What is the band gap of Cu(OH)Cl? It is 2.4 eV.

Cu2GeS3 is characterized by a band gap of 1.59 eV.

What is the band gap of K10Zn4Ge4S17? It is 3.34 eV.

LuGe2 is a metal, with no band gap.